Al0.995Fe0.005HO2 (Pnma, 300 K) was studied experimentally, and its bulk modulus equals 152 GPa. As measured, Sn7Ru3 (Im-3m, powder) is found to have a bulk modulus of 118 GPa. As measured, Sm2O3 (Ia-3, powder) is found to have a bulk modulus of 116 GPa. As measured, C6Br6 (P21/c) is found to have a bulk modulus of 9.1 GPa. As measured, KMnF3 (Pm-3m) is found to have a bulk modulus of 65 GPa. As measured, LiF (Fm-3m) is found to have a bulk modulus of 70 GPa. CsPbI3 (Pnma, powder) was studied experimentally, and its bulk modulus equals 14 GPa. Si0.949Al0.051O1.984H0.019 (P42/mnm) was studied experimentally, and its bulk modulus equals 296 GPa.